The conduction band of Ba2GdInSe5 lies about 2.24 eV above its valence band. It takes approximately 0.23 eV to lift an electron across the band gap of Ga0.2In0.8Sb.